Experimental results

[measured] Ni0.985Al0.015O (R-3m, film, optical transmission): band gap = 3.7 eV
[measured] SrNb2O6 (P21/c, powder, UV-vis diffuse reflectance absorption edge): band gap = 4.2 eV
[measured] SrSn0.95Nb0.05O3 (Pnma, film, optical transmittance): band gap = 4.3 eV
[measured] Zn4FeO5 (P63mc, optical absorption): band gap = 3.2 eV
[measured] CuGaSe2 (I-42d, film, chalcopyrite, piezoelectric photoacoustic spectroscopy, 80 K): band gap = 1.7 eV
[measured] BaGa2GeS6 (R3): band gap = 3.2 eV
[measured] SnSe2 (P-3m1, 1T layered hexagonal (trigonal), optical absorption): band gap = 1.0 eV
[measured] MnO2 (I4/m, nanostructure, UV-vis): band gap = 1.2 eV
[measured] NiMnO3 (R-3, nanostructure, rhombohedral, UV-visible absorption): band gap = 2.2 eV
[measured] VCu3S4 (P-43m, infrared absorption edge): band gap = 1.3 eV
[measured] Ba1.8H2.6I (P-3m1, UV-visible diffuse reflectance): band gap = 3.1 eV
[measured] Ga1.5Fe0.5O3 (C2/m, film, optical transmission): band gap = 2.8 eV
[measured] Pr2Ru2O7 (Fd-3m, at an unstated temperature, from the optical conductivity): band gap = 0.2 eV
[measured] Tl2In2S3Se (C2/c, layered, TlInS2 structural analog, optical transmission and reflection, 300 K): band gap = 2.2 eV
[measured] NbO2 (I41/a, film, distorted rutile, body-centred tetragonal, resistance versus temperature): band gap = 0.9 eV
[measured] Ba2TeO (P4/nmm, optical absorption edge): band gap = 2.9 eV